Cs2Cd3Te4 is a semiconductor whose forbidden gap is 2.45 eV.

Pd3Te has no forbidden gap: it is a metal.

CsZnPrTe3 exhibits a forbidden gap of 2.12 eV.

The valence and conduction bands of Bi1.5Sb0.5Te1.7Se1.3 are separated by 0.24 eV.

CsCuTeS3's forbidden gap is 2.15 eV.

The accepted value for the forbidden gap of Bi0.6Sb1.4Te3 is 0.18 eV.